Table 9. Band gap of some solids
Material	E_g (eV)
C₁₀H₄N₄S₄	2.61
SiH0.8O0.1Cl0.1	2.53
Cu₂PHO₅	3.2
CH₆BF₄N₃	6.42
HfGeTe₄	0.6
CsHfCuS₃	1.7
SmHfO₂N	2.85
HfRh₃	0
hafnium(IV) selenide (HfSe₂)	1.13
lanthanum hafnium oxynitride (LaHfO₂N)	3.35